Zn0.76Ga0.24N0.24O0.76's band gap is 2.83 eV.

Zinc (Zn) is a metal, with no band gap.

The conduction band of Ag2ZnGeS4 lies around 2.5 eV above its valence band.

YbInCu4 is a metal (Eg = 0 eV).

The conduction band of ytterbium(III) sulfide (Yb2S3) lies approximately 2.38 eV above its valence band.

Ytterbium niobate's band gap is 4.9 eV.